The bandgap is 3.28 eV for ErCrO₃, 2.63 eV for CsZnErSe₃, 0 eV for Er, 0.1 eV for ErNi0.96Sb, 2.9 eV for CsEuBr₃, 2.32 eV for Cu₂EuGeS₄, 0 eV for EuCu₅, 1.65 eV for EuS, 1.71 eV for KEuGeS₄ and 4.3 eV for Eu₂O₃.